The band gap of AgNb0.35Ta0.65O3 is approximately 3.0 eV.

NpAl₂ is a metal ($E_g$ = 0 eV).